The accepted value for the gap of SnS1.74Se0.26 is approximately 1.92 eV. The accepted value for the gap of Bi2Te2.1Se0.9 is approximately 0.33 eV. The gap in manganese selenide (MnSe) amounts to 2.5 eV. For Cd0.56Mg0.44Se, the gap is approximately 2.7 eV. The valence and conduction bands of CuSe₃Br are separated by about 2.0 eV. Pd₄Se is a metallic conductor, and has no gap.